composition	heat capacity (experimental) [J/(mol K)]
ZnO (P63mc, 300 K)	41.18
Mg2SiO4 (Fd-3m, powder, 306 K)	117.2
Fe0.868Si2 (P4/mmm, 297.88 K)	62.8
ScTa(PbO3)2 (Fm-3m, polycrystal, 295 K)	213.5
Be2SiO4 (R-3, 298.15 K)	95.62
NdSbTe (P4/nmm, tetragonal ZrSiS-type, 295 K)	74.01
C4H8N2O3 (P21, 296.5 K)	160
CuI (F-43m, powder, 298.15 K)	54.06